Consider silver difluoride, which has a band gap of 2.2 eV.

Caesium fluoride (CsF) has a 9.9 eV band gap.

Consider sodium fluoride (NaF), which has a band gap of 11.5 eV.

LaS0.813Se0.187F is characterized by a band gap of around 2.53 eV.

The band gap is 10.4 eV in lithium strontium hexafluoroaluminate, against 2.2 eV in LaSeF (P4/nmm).

Another example is NH4Be2BO3F2, with a band gap of 8.12 eV.

The band gap in KBe2BO3F2 amounts to approximately 8.43 eV.

The conduction band of magnesium fluoride (MgF2) lies around 12.2 eV above its valence band.

For thorium nitride fluoride (ThNF), the band gap is approximately 3.0 eV.